The energy gap of Ag₂ZnGeS₄ is 2.5 eV. Ag₈GeTe₆ (E_g = 0.43 eV) is a narrow-gap material. AgGaSiSe₄ exhibits an energy gap of 2.63 eV. The energy gap in AgCrO₂ amounts to around 1.68 eV. Another example is Ag₂BaGeS₄, with an energy gap of around 2.12 eV. The conduction band of AgInO₂ lies around 1.92 eV above its valence band. Ag₂SnSe₃ is a semiconductor. Its energy gap is about 0.81 eV. Ag₂SnTe₃ is a narrow-gap material whose energy gap is about 0.08 eV. For AgGaGe₂Se₆, the energy gap is 2.15 eV. For Cd₂GaAgS₄, E_g = 2.28 eV.